Reported measurements

| composition | unit cell, lab-measured |
|---|---|
| Sb2S3 (Pnma, powder, orthorhombic stibnite) | c = 3.829 Å |
| AsC2S3NF8 (P-1, 173 K) | 14.55 Å³ per atom |
| FeH9C6S6O3 (P21/c, 295 K) | 14.14 Å³ per atom |
| H6C5O4 (P-1, 110 K) | 9.75 Å³ per atom |
| C21H23NO3 (P-1, 150 K) | 9.01 Å³ per atom |
| ScGa (Cmcm) | a = 4.022 Å, b = 10.205 Å, c = 3.895 Å |
| GaPt3Rh (Fm-3m) | a = 3.873 Å |
| CuH12Br4N2O2 (P42/mnm) | a = 7.899 Å, c = 8.212 Å, 12.20 Å³ per atom |
| InAs (F-43m) | a = 6.036 Å, 27.49 Å³ per atom |
| CaMnB2O5 (P21/c) | 10.90 Å³ per atom |
| V2Se2O9 (P21/c, 293 K) | 13.23 Å³ per atom |
| Pd0.5Ni0.5 (Fm-3m) | a = 3.76 Å |